Some typical values of the energy gap are 1.86 eV for Bi2ClIO2 and 2.2 eV for Al2Ag2Bi2S3Cl8.